{"formula": "NiS (P63/mmc): Slope dTt/dP of the first-order transition temperature of NiAs-type NiS (antiferromagnetic semiconductor-like below, metal above; Tt = 230 K at atmospheric pressure), from the resistivity under hydrostatic pressure up to 7 kbar; negative means pressure lowers Tt and stabilises the metal (uncertainty 0.3 K/kbar)", "source": "experimental", "value [K/kbar]": -6}
{"formula": "MnNiGe (Pnma, polycrystal): Slope with hydrostatic pressure of the temperature of the cycloidal-spiral to simple-spiral antiferromagnetic transition in orthorhombic MnNiGe quenched from 1200 °C (200 K at ambient pressure); positive means that compression raises it", "source": "experimental", "value [K/kbar]": 3.8}